| Crystal | Eg (eV) |
|---|---|
| thulium(III) sulfide | 2.43 |
| Pd₂SnU₂ | 0 |